Reported measurements

compound	ordered moment (measured) [μB]
Mn(C2N3)2 (Pnnm, powder, for Mn)	4.61
HgCr2O4 (Fd-3m, assuming a single magnetic phase, at a low temperature, by neutron diffraction, on a polycrystal, for Cr)	1.74
MnPSe3 (R-3, powder, layered rhombohedral, for Mn, 15 K)	4.666
Sr2La(FeO3)3 (R-3c, for Fe, 2 K)	3.46
HoFe11Mo (I4/mmm, for Fe, 6 K)	1.6
BiCu2.4Mn4.6O12 (Im-3, for Mn, 5 K)	2.86
NbAlCo2 (Fm-3m, for Co)	0.67
Ba2MnSi2O7 (P-421m, powder, for Mn)	4.1
MnPS2Se (C2/m, layered monoclinic, MnPS3 type, for Mn, 15 K)	4.313
PrMnGe (Pmmn, powder, for Pr, 2 K)	2.45
CaV2O4 (P21/c, monoclinic distorted CaFe2O4-type, for V, 6 K)	1.01
LaMn0.93Sb2 (P4/nmm, powder, tetragonal layered, disordered Mn vacancies, for Mn, 20 K)	3.51
La2CuIrO6 (P-1, powder, triclinic double perovskite, for Cu, 1.6 K)	0.69
LiCrS2 (P-3m1, by neutron scattering, for Cr)	2.26
BaV2(NiO4)2 (R-3, powder, for Ni, 8 K)	1.55
CoPt (P4/mmm, powder, for Co)	1.7
Sc(Al2Fe)4 (I4/mmm, for Fe, 8 K)	1.19
Co(SbO3)2 (P42/mnm, powder, for Co)	3.3
AgCuVO4 (Pnma, powder, for Cu, 0.13 K)	0.13
Ba2TmRuO6 (Fm-3m, powder, for Ru, 10 K)	2.13
MgMnGe (P4/nmm, powder, for Mn, 2 K)	3.3
USiPd (Pnma, powder, for U, 3.5 K)	1.401
USbTe (P4/nmm, tetragonal P4/nmm, for U)	1.93
Np(SiRu)2 (I4/mmm, for Np)	1.5
LaCrO3 (Pnma, powder, for Cr)	2.8
CaCoSO (P63mc, powder, for Co, 8 K)	2.72
Eu2MnSi2O7 (P-421m, powder, for Mn, 3 K)	5
MnWO4 (P2/c, at a low temperature, by neutron powder diffraction, on a polycrystal, for Mn)	4.6
YbNiSi3 (Cmmm, orthorhombic, Cmmm, for Yb, 1.8 K)	1.1
NbMnP (Pnma, for Mn)	1.2
ScNi2SbO6 (R3, powder, for Ni, 4 K)	1.72
TlFeS2 (C2/m, powder, for Fe)	1.85